- Ca2V2O7 (P-1, powder, UV-visible absorption edge): band gap (measured) 2.67 eV
- Cu2O (Pn-3m, surface, cuprite, time-resolved two-photon photoemission): band gap (measured) 2.15 eV
- DyNbO4 (C2/c, powder, monoclinic fergusonite, UV-vis diffuse reflectance): band gap (measured) 4.93 eV
- In6Se7 (P21/m, microtransmittance, 20 K): band gap (measured) 0.77 eV